Table 4. Band-gap energy of some solids
Material	E_g (eV)
BaZr0.96Fe0.04O3	3.4
ZrBe13	0